Cu3NbS3.2Se0.8
Band gap: 2.43 eV

Nb₃Pb
Band gap: 0 eV

NbCl₅
Band gap: 2.7 eV

HoNbO₄
Band gap: 4.93 eV

Nb
Band gap: 0 eV

Nb₃P
Band gap: 0 eV